With a bandgap of 1.6 eV, NiPS3 is a semiconductor. Sr2ScO3CuS is a wide-gap material with a bandgap of 3.17 eV. The conduction band of Ag2BaSiS4 lies about 2.2 eV above its valence band. What is the bandgap of LiInS2? It is 3.57 eV. C18H10Cl2O2S2 is known to have a bandgap of about 2.08 eV. Consider Tl2SiS3, which has a bandgap of 2.6 eV.